Sc2O3 has a wider energy gap (6.0 eV) than ScNbO4 (4.8 eV).

Cu3ScS3 is characterized by an energy gap of about 1.86 eV.

Lu0.5Sc0.5FeO3's energy gap is around 1.75 eV.

ScC is a metal, with no energy gap.

Gd1.05Sc0.95Se3's energy gap is around 1.2 eV.